Measured properties

Task: give the experimental result for GaN (P63mc, doped, wurtzite, 300 K).
Answer: elastic constant C33 391 GPa

Task: give the experimental result for Mo5SiB2 (I4/mcm).
Answer: elastic constant C33 415 GPa